| Crystal | E_g (eV) |
|---|---|
| PrFeO3 | 1.99 |
| BaFe2(PO4)2 | 1.5 |
| Hg2Ta2O7 | 1.8 |
| AgNb0.35Ta0.65O3 | 3.0 |
| silver bismuthate | 0.87 |
| Ba0.4Sr0.6Nb2O6 | 3.35 |